Tl2Hg3Se4 possesses a band gap of 1.57 eV.

Pb0.94Ge0.06Se ($E_g$ = 0.28 eV) is a narrow-gap material.

SnS1.76Se0.24 ($E_g$ = 1.95 eV) is a semiconductor.

Going from CuGaSnSe4 to Ga0.2In1.8Se3, the band gap rises from 1.42 eV to 1.98 eV.

For Na4MgSi2Se6, $E_g$ = 2.85 eV.

The band gap in BaIn2Se4 amounts to around 2.62 eV.

With a band gap of approximately 1.79 eV, EuErCuSe3 is a semiconductor.

PbTe0.65Se0.35 is known to have a band gap of around 0.3 eV.

K2EuGeSe5 is known to have a band gap of 1.84 eV.